{"formula": "Os (P63/mmc, 300 K): Quadratic coefficient b in the fit of the E2g phonon frequency to hydrostatic pressure P, 164.9 cm-1 + (0.73 cm-1/GPa) P + b P^2, at 300 K up to about 14 GPa; negative means the stiffening slows as compression rises", "source": "lab-measured", "value [cm-1/GPa^2]": -0.008}